iron arsenic sulfide (FeAsS)
Band gap: 0.78 eV

zinc diarsenide
Band gap: 0.92 eV

lithium zinc arsenide (LiZnAs)
Band gap: 1.51 eV

Eu(ZnAs)2
Band gap: 1.12 eV

Ca6As1.01Sb0.99N2
Band gap: 1.5 eV

nickel monoarsenide
Band gap: 0 eV